RuSbTe has a band gap of approximately 0.5 eV. The conduction band of Mo4Ru2Se8 lies 1.3 eV above its valence band. ScRuSi has a band gap of 0 eV. It is a metal. The band gap in RuS1.92 amounts to about 1.29 eV. Ru2YZn20 is a metal, with no band gap. Sr(RuO3)2 is known to have a band gap of 0.4 eV. Ruthenium monosilicide (RuSi) has a 0.26 eV band gap. Ruthenium tetraphosphide (E_g = 0.38 eV) is a narrow-gap material. YRu2B2C has no band gap: it is a metal. URuAl is a metallic conductor, and has no band gap.